Measured properties

## ScF3 (P63/mmc, 305 K)
Measured results
unit cell: a = 7.816 Å, c = 8.023 Å, 17.69 Å³ per atom

## Na3SrPCO7 (P21)
Measured results
unit cell: 12.51 Å³ per atom

## KZnF3 (Pm-3m)
Measured results
unit cell: a = 4.05 Å, 13.29 Å³ per atom

## Eu2O3 (I213)
Measured results
unit cell: a = 10.86 Å, 16.01 Å³ per atom

## C12H16Cl2CuN4O8 (P-1, 296 K)
Measured results
unit cell: 10.03 Å³ per atom

## MgB2 (P6/mmm)
Measured results
unit cell: a = 3.085 Å, c = 3.52 Å

## MnSe2 (Pa-3)
Measured results
unit cell: a = 6.417 Å, 22.02 Å³ per atom

## EuAgP (P63/mmc)
Measured results
unit cell: a = 4.395 Å, c = 8.057 Å

## C2N4O4S3 (C2/c, 293 K)
Measured results
unit cell: c = 8.609 Å

## ZnH8C4N8Cl2 (P21/c, 293 K)
Measured results
unit cell: 12.12 Å³ per atom

## ZnH2C2BrN3 (P21/c, 90 K)
Measured results
unit cell: 15.06 Å³ per atom

## CeLiBi2 (P4/nmm, tetragonal CeTX2 type, 300 K)
Measured results
unit cell: a = 4.484 Å, c = 10.879 Å

## BaAl2O4 (P6322)
Measured results
unit cell: a = 5.224 Å, c = 8.777 Å, 14.82 Å³ per atom

## ZnH2C4S6N4 (Pbcn, 293 K)
Measured results
unit cell: a = 12.983 Å, b = 11.448 Å, c = 7.604 Å, 16.62 Å³ per atom

## CsNbB2O6 (Pmn21)
Measured results
unit cell: a = 7.527 Å, b = 3.988 Å, c = 9.717 Å, 14.58 Å³ per atom

## NaAl11O17 (P63/mmc)
Measured results
unit cell: a = 5.584 Å, c = 22.45 Å, 10.45 Å³ per atom

## ScGa3 (Pm-3m, powder, cubic AuCu3-type)
Measured results
unit cell: a = 4.092 Å

## Sr4V2(Se2O7)3 (Fdd2, 296 K)
Measured results
unit cell: c = 12.859 Å

## Ca5MnPb3 (P63/mcm)
Measured results
unit cell: a = 9.358 Å, c = 7.009 Å

## TaPtSi (Pnma, powder)
Measured results
unit cell: a = 6.399 Å, b = 3.815 Å, c = 7.367 Å

## Na2BeF4 (Pnma)
Measured results
unit cell: a = 6.56 Å, b = 4.892 Å, c = 10.9 Å, 12.49 Å³ per atom

## SrHg (Pm-3m)
Measured results
unit cell: a = 3.955 Å

## CrO2 (P42/mnm)
Measured results
unit cell: a = 4.421 Å, c = 2.917 Å, 9.50 Å³ per atom

## K2Zn3Se4O12 (P21/c, 273 K)
Measured results
unit cell: 16.41 Å³ per atom